C5H6IN3O2 has a 2.53 eV band gap. With a band gap of around 4.68 eV, Sr2Si5N8 is a wide-gap material. What is the band gap of Zn0.51Ga0.49N0.49O0.51? It is about 2.65 eV. The valence and conduction bands of Zn3WN4 are separated by about 4.0 eV. The accepted value for the band gap of LuN is approximately 1.6 eV. With a band gap of 2.4 eV, TaON (P21/c) is a semiconductor.